Laboratory data

[measured] ZnCr2Se4 (Fd-3m, cubic normal spinel, 300 K): T1u IR phonon mode (2), second-highest TO mode, initial linear coefficient: value = 3.28 cm-1/GPa